Table 9. Bandgap of some solids
Material	E_g (eV)
BaNi2P2	0
BaZr0.999Bi0.001O3	4.9